Some typical values of the band gap are 3.88 eV for CsPb2Cl0.93Br4.07 and 3.9 eV for Cs₂SnCl₆.